Table 4. Bandgap of some solids
Material	Eg (eV)
Fe2TiO5	2.2
NaFe(WO4)2	2.3
Dy(FeGe)2	0
FeGa2.724Al0.276	0.42
La(FeP)2	0
FeNb4Se8	0